CuAlS₂ has a 3.5 eV band gap. How wide is the band gap in Nd₂S₃? It's 2.65 eV. CsGaSnS₄ has a 3.02 eV band gap. Er₃GaS₆ has a 3.08 eV band gap. The accepted value for the band gap of Zn₃GaInS₆ is approximately 3.26 eV. CsGaS₃ is characterized by a band gap of approximately 2.78 eV. CdLa₂S₄ exhibits a band gap of 2.6 eV. For K₂Zn₃S₄, the band gap is 3.7 eV. Ba₃Zr₂S₇ has a band gap of approximately 1.28 eV. BaHf0.176Zr0.824S3 is a semiconductor with a band gap of 1.88 eV.